Reported measurements

| composition | value [%], experimental |
|---|---|
| Ba2FeMoO6 (Fm-3m, polycrystal, 8 K): Upper limit on the size of the relative change (either sign) of the saturation magnetization at 8 K under hydrostatic pressure from ambient to 0.8 GPa; no pressure dependence was seen | 1 |
| Gd2O3 (Ia-3): Increase in density of Gd2O3 on going from the cubic (Ia-3) to the hexagonal A-type (P-3m1) phase, both at 7 GPa (positive means the hexagonal phase is denser) | 9.2 |
| Ba(FeAs)2 (I4/mmm, powder): Relative shortening of the a axis of tetragonal BaFe2As2 from ambient pressure to 6.5 GPa; positive means contraction | 2.49 |
| In2O3 (R-3c, powder): Volume reduction (positive means denser) when Pbcn Rh2O3(II)-type In2O3 turns, above 40 GPa, into the primitive orthorhombic phase later identified as Pnma (alpha-Gd2S3 type); relative to Pbcn at the transition, not to R-3c | 5.7 |
| ZnCu2SnSe4 (I-4, film): Relative increase of lattice constant a from Cu2ZnSnSe4 to AgCuZnSnSe4, i.e. with half of the Cu (not Zn) replaced by Ag; positive means expansion, nearly linear in Ag content | 2.5 |
| CuBr2 (C2/m, powder, 295 K): Contraction of the b axis (C2/m, along the chains) under hydrostatic pressure, from ambient pressure to 10.2 GPa at room temperature (positive means shorter) | 2.5 |
| Al2O3 (R-3c, surface, (0001) face, corundum (alpha)): inward relaxation of topmost Al layer, single Al layer termination (1x1); largest magnitude of the quoted experimental range | -63 |
| Te2Pd (P-3m1): Volume compression at 27 GPa: decrease of the unit-cell volume relative to ambient pressure (positive means shrinkage) | 17.6 |
| GaAgSe2 (I-42d): Approximate relative decrease of the shear elastic constant C44 of AgGaSe2 on raising the pressure from 0 to 2.6 GPa, from the transverse acoustic phonons (positive: C44 falls) | 50 |
| Te2Mo (P21/m): Approximate decrease in the c (layer-stacking) lattice constant of monoclinic 1T'-MoTe2 from ambient pressure to 3.9 GPa (positive = contraction) | 5 |
| Cu (Fm-3m, surface, (410) face, fcc, 120 K): change of interlayer spacing d6-7 relative to bulk-truncated 0.437 A | -0.526 |
| Te2Mo (P21/m): Approximate decrease in the in-plane b lattice constant (3.4747 A at ambient) of monoclinic 1T'-MoTe2 from ambient pressure to 30.5 GPa (positive = contraction; the pressure medium freezes above about 10 GPa) | 6 |